Band gap
- ScV0.5P0.5O4: 3.46 eV
- VNi2Al: 0 eV
- Cu3O4V: 1.17 eV
- sodium metavanadate: 3.1 eV